BaBiSe₃ is a semiconductor whose band gap is about 0.9 eV. For Ba₃Si₆O₁₂N₂, the band gap is around 5.25 eV. E_g(Ba₂Mg(BO₂)₆) = 6.97 eV. It takes 1.43 eV to lift an electron across the band gap of Ba₄SiSb₂Se₁₁.